Y3Os4Ge13
Band gap: 0 eV

OsSiZr
Band gap: 0 eV

osmium
Band gap: 0 eV

OsSbS
Band gap: 1.2 eV

NaOsO3
Band gap: 0.1 eV

Ca2Os2O7
Band gap: 0.24 eV